The bandgap in Li2ZnGeS4 amounts to about 4.07 eV.

Ge10Ir4Y5 is a metal (E_g = 0 eV).

How wide is the bandgap in Tl4GeS4? It's about 2.1 eV.

Pb0.94Ge0.06Se is known to have a bandgap of 0.28 eV.

For Ge2Y, the bandgap is zero.

The bandgap of YGeAu is 0 eV, as it is metallic.